Some typical values of the band gap are 4.28 eV for Nd2SO2 and 3.24 eV for Cs2InP2S7.